Values from experiment

composition & method & value [J/(g K)] \\
\hline
Hf (P63/mmc, 2012 K): Decrease in specific heat at constant pressure when hafnium (3.12 wt% Zr) transforms from hcp to bcc at 2012 K, both phases extrapolated to the transition (positive = bcc is lower; equal to 12.9% of the hcp value) & experiment & 0.0283 \\